Zn0.88Mn0.12Te
Band-gap energy: 2.32 eV

manganese(II) oxide (MnO)
Band-gap energy: 3.6 eV

LaOMnAs
Band-gap energy: 1.07 eV

lithium manganese(III,IV) oxide (LiMn2O4)
Band-gap energy: 1.2 eV